Experiment gives RbCoCl3 (P63/mmc, hexagonal perovskite, 11 K) a highest zone-centre phonon of 272.6 cm⁻¹.
Experiment gives CH4N2O (P-421m, film) a highest zone-centre phonon of 3453 cm⁻¹.
Experiment gives MgH2SO5 (C2/c, powder, 295 K) a highest zone-centre phonon of 3367 cm⁻¹.
Experiments find that Na5Bi(WO4)4 (I41/a, powder) has a highest zone-centre phonon of 935 cm⁻¹.
Experiment gives LuB12 (Fm-3m) a highest zone-centre phonon of 1060 cm⁻¹.
Experiment gives ZnGeN2 (Pna21) a highest zone-centre phonon of 785.9 cm⁻¹.
Experiments find that SnSb2Te4 (R-3m) has a highest zone-centre phonon of 160.9 cm⁻¹.
Experiments find that CuBr (F-43m, 77 K) has a highest zone-centre phonon of 135 cm⁻¹.
Experiments find that GaAs0.93Bi0.07 (F-43m, zinc blende) has a highest zone-centre phonon of 269 cm⁻¹.
Experiments find that Bi (R-3m, film) has a highest zone-centre phonon of 97 cm⁻¹.
Experiments find that Si0.85Ge0.15 (Fd-3m, diamond-type solid solution) has a highest zone-centre phonon of 510 cm⁻¹.
Experiment gives DyFeO3 (Pnma, orthorhombic perovskite, Pnma setting) a highest zone-centre phonon of 639 cm⁻¹.
Experiments find that C6H4BrNO (P21/c, powder, 295 K) has a highest zone-centre phonon of 3083 cm⁻¹.
Experiment gives LiH (Fm-3m) a highest zone-centre phonon of 590.4 cm⁻¹.
Experiment gives Te (P3121, trigonal, 300 K) a highest zone-centre phonon of 140 cm⁻¹.
Experiments find that MnPSe3 (R-3, rhombohedral layered, paramagnetic, 90 K) has a highest zone-centre phonon of 506 cm⁻¹.
Experiment gives P (Cmce, few layer, black phosphorus, orthorhombic layered) a highest zone-centre phonon of 467.1 cm⁻¹.
Experiment gives Sr2Cu(ClO)2 (I4/mmm) a highest zone-centre phonon of 512 cm⁻¹.
Experiments find that Mg2As1.2P0.8O7 (C2/m) has a highest zone-centre phonon of 1200 cm⁻¹.
Experiments find that Ge0.89Sn0.11 (Fd-3m, diamond cubic random alloy, 300 K) has a highest zone-centre phonon of 292.1 cm⁻¹.
Experiment gives YInO3 (P63cm, powder, 295 K) a highest zone-centre phonon of 611 cm⁻¹.
Experiments find that K2ReCl6 (Fm-3m, powder, cubic) has a highest zone-centre phonon of 359 cm⁻¹.
Experiment gives KAuSe5 (Ibam, powder) a highest zone-centre phonon of 257 cm⁻¹.
Experiment gives BaTi4O9 (Pmmn, polycrystal, 295 K) a highest zone-centre phonon of 847 cm⁻¹.